SrLaCuS3 ($E_g$ = 1.86 eV) is a semiconductor.

What is the energy gap of LaORuP? It has none, as it is a metal.

How wide is the energy gap in LaZnPO? It's 1.5 eV.

LaPb3 is a metal ($E_g$ = 0 eV).

LaFe4P12 is a metallic conductor, and has no energy gap.

La3Sb4Au3 is a narrow-gap material whose energy gap is around 0.15 eV.